Table 2. Forbidden gap of some solids
Material	E_g (eV)
Ba3Lu4O9	5.64
BaBiSe3	0.9